| Crystal | Band-gap energy (eV) |
|---|---|
| MoNiP | 0 |
| ThPS | 0 |
| NaGe3P3 | 2.06 |
| BaTi(PO4)2 | 3.8 |
| ScP | 1.1 |
| CuGe2P3 | 0.9 |
| Al1.04In0.96P2 | 2.3 |
| Li4P2S6 | 3.74 |
| LaRhP | 0 |
| YbFe4P12 | 0 |